[experimental] Na3BrO (Pm-3m, powder): unit cell = a = 4.562 Å
[experimental] PbTa3S6 (P63/mcm): unit cell = c = 14.84 Å
[experimental] KPrF4 (Fm-3m): unit cell = a = 5.891 Å
[experimental] MgAsH15O11 (C2/c): unit cell = 8.84 Å³ per atom
[experimental] Ca2BBrN2 (R-3m): unit cell = c = 25.814 Å
[experimental] ThH4C4O10 (C2/c, 296 K): unit cell = 11.32 Å³ per atom
[experimental] (NH4)2SbBr6 (I41/amd): unit cell = a = 10.66 Å, c = 21.52 Å
[experimental] K2Pb(SO4)2 (R-3m, powder): unit cell = a = 5.495 Å, c = 20.849 Å